Table 8. Forbidden gap of some solids
Material	$E_g$ (eV)
ThSO	2.22
La₅As₂S₉Cl₃	2.87
NaYbS₂	2.7
Cu₂BaGeS₄	2.49
Na₂Zn₂S₃	3.6
scandium monosulfide (ScS)	0
BaHf0.45Zr0.55S3	1.88
Ti₂S	0
K₃Cu₃Th₂S₇	2.49
Ba₃In₂Cu₂S₂O₅	1.77